With a band gap of 1.65 eV, GaP0.2As0.8 is a semiconductor.

Scandium arsenide (ScAs) has no band gap: it is a metal.

UAsS is a metal, with no band gap.

How wide is the band gap in iridium diarsenide? It's about 1.0 eV.